## InTe (I4/mcm, 300 K)
Lab-measured results
thermal conductivity: 1 W/(m K)

## TiS3 (P21/m, polycrystal, 95% dense, 325 K)
Lab-measured results
thermal conductivity: 3.7 W/(m K)

## Zn(CrSe2)2 (Fd-3m, polycrystal, 295 K)
Lab-measured results
thermal conductivity: 3.1 W/(m K)

## VCu3Se4 (P-43m, 295 K)
Lab-measured results
thermal conductivity: 5.79 W/(m K)

## Cu0.55Ag0.4InTe2 (I-42d, 295 K)
Lab-measured results
thermal conductivity: 1.54 W/(m K)

## RbBr (Fm-3m, 300 K)
Lab-measured results
thermal conductivity: 3.8 W/(m K)

## Zr3Ni3Sb4 (I-43d, polycrystal, 295 K)
Lab-measured results
thermal conductivity: 4.3 W/(m K)

## Y3Fe5O12 (Ia-3d, 300 K)
Lab-measured results
thermal conductivity: 7.4 W/(m K)